boron monosulfide
Bandgap: 3.1 eV

SnS0.3Se0.7
Bandgap: 0.91 eV

Rb2Sn2S8
Bandgap: 2.16 eV

BaHf0.54Zr0.46S3
Bandgap: 1.94 eV